Take the band gap of Mg3Sb1.5Bi0.5 to be around 0.28 eV. C₂₄H₆₆N₆O₃Bi₃I₁₇ has a wider band gap (1.59 eV) than BiCuTeO (0.4 eV). Another example is Bi₃O₄Cl, with a band gap of 2.8 eV. The band gap of BiRu is 0 eV, as it is metallic. BiPd has a band gap of 0 eV. It is a metal.